Table 2. Gap of some solids
Material	Eg (eV)
cesium hexachlorostannate(IV)	3.9
copper cadmium tin sulphide (Cu₂CdSnS₄)	1.38
tin(IV) iodate (Sn(IO₃)₄)	3.96
K₂CdSnS₄	2.2
Na₂ZnSn₂S₆	2.71
neodymium stannate (Nd₂Sn₂O₇)	3.5
KSnAsS₅	2.11
Na₂ZnSnS₄	3.1
TiNi₂Sn	0
BaZnSnS₄	3.25